Consider Li2SnTeO6, which has a forbidden gap of 4.0 eV. What is the forbidden gap of ZnCd4Te5? It is approximately 1.64 eV. How wide is the forbidden gap in CsZnLaTe3? It's approximately 2.12 eV. E_g(Pb0.85Sn0.15Te) = 0.11 eV. NbTe4 is a metal (E_g = 0 eV). For Hg3Te2Cl2, the forbidden gap is around 2.63 eV. The conduction band of CsBi4Te6 lies around 0.1 eV above its valence band. It takes about 3.3 eV to lift an electron across the forbidden gap of Rb2Te. Another example is Hg3Te2I2, with a forbidden gap of 1.93 eV. Consider CuTe2I, which has a forbidden gap of about 1.2 eV.